Ba3Y4O9
Band gap: 5.59 eV

YV2Al20
Band gap: 0 eV

Cs2LiYBr6
Band gap: 5.7 eV

Y4Ti(SeO)4
Band gap: 0.32 eV